Some typical values of the band gap are 1.16 eV for Cd₃In₂Te₆, 1.0 eV for In₂Te₃, 0.21 eV for GeBi₄Te₇, 3.75 eV for Sr₂CaTeO₆, 2.45 eV for Cs₂Cd₃Te₄, 1.34 eV for LiCu₃TiTe₄, 1.95 eV for Li₂TeS₃, 3.7 eV for Pr₂TeO₆, 4.4 eV for Ba₃Zn₆(TeO₆)(Si₂O₇)₂ and 0.28 eV for AgPbBiTe₃.